Laboratory data

GaP (F-43m): First acceptor level (-/0, Fe2+/Fe3+) of dilute Fe on the Ga site of GaP, above the valence-band top, from the Hall effect against temperature and infrared absorption at 300 K (an older value, uncertain by 0.05 eV) by measurement -> value 0.7 eV
ZnS (F-43m): Experimental deep acceptor level (0/-) of Cu substituting for Zn in zinc-blende ZnS, measured upward from the valence-band maximum, dilute Cu by measurement -> value 1.25 eV